Reported measurements

## Na2Mn3Cl8 (R-3m, from the magnetic susceptibility, on a powder)
Measured results
Curie-Weiss temperature: -4.6 K

## EuGa4 (I4/mmm, give or take 0.1, along c, by magnetic susceptibility, on a single crystal)
Measured results
Curie-Weiss temperature: 0.5 K

## LaCrGe3 (P63/mmc, from the magnetic susceptibility, on a single crystal)
Measured results
Curie-Weiss temperature: 91.7 K

## Na2IrO3 (C2/m, from the magnetic susceptibility)
Measured results
Curie-Weiss temperature: -125 K

## Ba2MgReO6 (Fm-3m)
Measured results
Curie-Weiss temperature: -14 K

## Li2Ni(WO4)2 (P-1, roughly, from the magnetic susceptibility, on a polycrystal)
Measured results
Curie-Weiss temperature: -20 K

## GdAs (Fm-3m, from the high-temperature susceptibility)
Measured results
Curie-Weiss temperature: -11.8 K

## CsEuBr3 (Pnma, from the magnetic susceptibility, on a powder or polycrystal)
Measured results
Curie-Weiss temperature: -4.57 K